## Ni3S4 (Fd-3m, powder, 295 K): Fe-S bond length (+/-0.02 A) around Fe substituted for Ni in Ni3S4, with the Fe found on octahedral (6-fold), not tetrahedral, sites; it stays at 2.25-2.26 A in FexNi3-xS4 from x = 0.25 to x = 1
Experimental results
value: 2.26 A

## ZrO2 (Fm-3m, powder): Lattice constant of cubic (fluorite) zirconia with 3 mol% Y2O3, compressed to 27.9 GPa in neon at room temperature; the sample is tetragonal at ambient pressure and cubic from about 28 GPa
Experimental results
value: 4.934 A

## Al2SiO5 (P-1): Lattice constant c of kyanite at 4.56 GPa hydrostatic pressure, down from 5.5738 A at ambient pressure
Experimental results
value: 5.5299 A

## Fe(SbS2)2 (Pnma): Shortest Fe-S bond of the FeS6 octahedron (apical Fe-S2) at 7.41 GPa hydrostatic pressure and room temperature, down from 2.430 A at ambient pressure
Experimental results
value: 2.329 A

## ZrSiO4 (I41/amd): Ti-O bond length around dilute Ti replacing Si on the tetrahedral site of zircon, in crystals grown at 1 bar and 1300 C (the length itself, not a change)
Experimental results
value: 1.76 A

## SiO2 (P42/mnm, 297 K): Length of the four short (equatorial) cation-O bonds, averaged over Si and Al sites, in stishovite with about 1.9% of Si replaced by Al; up from 1.7580 A in undoped stishovite
Experimental results
value: 1.763 A

## Mn2AlB2 (Cmmm, powder, 1.6 K): Long (stacking) lattice constant b in the antiferromagnetic state, propagation vector (0,0,1/2), at 1.6 K; it is larger than the minimum of 11.0569 A found by X-rays at 373 K, an expansion attributed to magnetostriction (neutron and X-ray scales differ by about 0.2%)
Experimental results
value: 11.096 A

## ZrO2 (Fm-3m): Lattice constant c of ZrO2 in the monoclinic P21/c structure at room temperature (the length itself, not a difference). The matching four-formula-unit fluorite cell has an edge of 5.09 A when high-temperature data are extrapolated to 0 K
Experimental results
value: 5.31 A

## CaO (Fm-3m, powder, 295 K): Cd-O nearest-neighbour bond length in rock-salt CaO with 60% of the Ca replaced by Cd, at room temperature
Experimental results
value: 2.354 A

## Mn4Al11 (P-1): Distance between neighbouring M1 (36% Cr) and M2 (51% Cr) metal sites in Mn4Al11 with 43.5% of the Mn replaced by Cr (Mn2.26Cr1.74Al11). The source quotes 3.198 A from earlier work for undoped Mn4Al11
Experimental results
value: 3.199 A

## La2NiO4 (Cmce, film, 12 nm, 300 K): Lattice constant along the long stacking axis, normal to the NiO2 planes, at nominally 0.0% biaxial strain in those planes (on LSAT, pseudo-tetragonal a = 3.868 Å, equal to the source's bulk value)
Experimental results
value: 12.69 A

## P (R-3m, 298 K): Rhombohedral-cell edge a of A7 phosphorus under 9.72 GPa of hydrostatic pressure at 298 K (down from 3.516 A at 6.05 GPa)
Experimental results
value: 3.44 A